The conduction band of Pb0.9Cd0.1I2 lies 2.4 eV above its valence band. Cs₂PbI₂Cl₂ is a wide-gap material whose band gap is around 3.04 eV. The valence and conduction bands of tetracesium lead hexabromide are separated by 3.9 eV. Consider Pb₂As₂S₅, which has a band gap of 1.64 eV. The band gap of lead selenide is around 0.27 eV. Pb₉Sb₂₂S₄₂ is characterized by a band gap of 1.48 eV. RbPb₂Br₄I possesses a band gap of 2.94 eV. It takes around 3.49 eV to lift an electron across the band gap of Pb₂Se₂O₇. Going from PbTb₂Te₄ to PbTa₄O₁₁, the band gap rises from 0.49 eV to 3.8 eV.